Sr(RuO3)2 exhibits a band gap of about 0.4 eV.

Another example is ZnBaOS, with a band gap of approximately 3.9 eV.

The accepted value for the band gap of niobium(IV) oxide (NbO2) is 0.88 eV.

Take the band gap of zinc iodate (Zn(IO3)2) to be about 3.9 eV.

LaZnPO ($E_g$ = 1.5 eV) is a semiconductor.

The valence and conduction bands of Cu(OH)Cl are separated by 2.4 eV.